Energy gap
- Cs₃BAs₂: 1.8 eV
- CsZr0.5W1.5O6: 3.5 eV
- CsSbS₆: 2.25 eV
- CsYbZnS₃: 2.61 eV
- Cs₂PtI₆: 1.3 eV
- Cs₂Cr₃As₃: 0 eV